Reported measurements

By experiment, one obtains for In0.94Sn0.06 (I4/mmm, 78 K) a unit cell of c = 5.001 Å.